Laboratory data

compound	value (experimental) [1e17 cm-3]
SiC (P63mc): Solubility limit of manganese in SiC: the highest Mn concentration taken up uniformly by crystals doped during sublimation growth (for most impurities reached above 2400 degC on the (0001) Si face; lattice site not determined)	3